It takes around 3.91 eV to lift an electron across the band gap of CsPb2Cl1.77Br3.23. Cs2SnI0.43Cl5.57 is a wide-gap material. Its band gap is 3.32 eV. The band gap of CsZnErTe3 (2.12 eV) is narrower than that of CsPb2Cl5 (4.27 eV). CsAu(IO3)4 has a 2.6 eV band gap. Another example is Cs2SnI3.18Br2.82, with a band gap of approximately 1.52 eV.